CsNbWO6 has a 3.5 eV band gap. What is the band gap of Tc3W2? It has none, as it is a metal. Nd3WO6Cl3 has a band gap of around 3.66 eV. The accepted value for the band gap of Cu2WO4 is 1.97 eV. The band gap of W2Zr is 0 eV, as it is metallic. Barium calcium tungstate is a wide-gap material whose band gap is 3.6 eV.